ErB₄Rh₄ has no band gap: it is a metal. E_g(Er₂Ti₂S₂O₅) = 1.94 eV. Er₂Fe₃Si₅ is a metal, with no band gap. The accepted value for the band gap of Lu0.5Er0.5VO4 is approximately 3.68 eV. ErAgGe is a metal, with no band gap. With a band gap of 1.6 eV, ErMnO₃ is a semiconductor.